The forbidden gap is 0 eV for LaPt5, 2.4 eV for LiLa3SnS7, 2.3 eV for dilanthanum triselenide (La2Se3), 0 eV for Ir3La, 3.33 eV for AgLaSiS4 (P21/c), 0 eV for B2Ir3La, 8.7 eV for lanthanum phosphate (LaPO4), 4.09 eV for KLaTiO4, 3.75 eV for Ba2La2Zn(WO6)2 and 0 eV for BiLa.